Another example is Hg₃Se₂Cl₂, with a band gap of about 3.2 eV. HgMg₃ has no band gap: it is a metal. The band gap of Hg₃Zr is 0 eV, as it is metallic. Hg₃In₂Te₆ (E_g = 0.72 eV) is a semiconductor. AgHgAsS₃ possesses a band gap of about 1.9 eV. What is the band gap of HgMg? It has none, as it is a metal.